Cs₂Hg₆S₇ has a wider band gap (1.63 eV) than K₂Hg₆S₇ (1.51 eV). What is the band gap of CdHgC₄(SN)₄? It is 3.27 eV. How wide is the band gap in Hg₂TeBr₃? It's 2.03 eV.